Lithium zinc phosphide's gap is 2.04 eV.

Lithium orthothiostannate is a wide-gap material. Its gap is 3.54 eV.

What is the gap of Li2IrSi3? It has none, as it is a metal.

Li4CdSn2S7's gap is approximately 2.59 eV.

Another example is Li0.9Zn0.1Ge1.9Ga0.1N3, with a gap of 3.72 eV.

The gap in LiCu3TiS4 amounts to 2.23 eV.